SnC2(SN)2 has a 3.37 eV energy gap. The accepted value for the energy gap of SnS0.83Se1.17 is 1.53 eV.